For Na₂MgPb, the band gap is zero. NaSb exhibits a band gap of around 0.82 eV. Na₃Si₁₇ has no band gap: it is a metal. How wide is the band gap in Na₄MgGe₂Se₆? It's 2.53 eV.